PbSbO2Br is a semiconductor with a band gap of 2.67 eV.

CsPb2Br5 is a wide-gap material. Its band gap is approximately 3.4 eV.

Silver bromide exhibits a band gap of around 2.6 eV.

It takes approximately 2.94 eV to lift an electron across the band gap of RbPb2Br4I.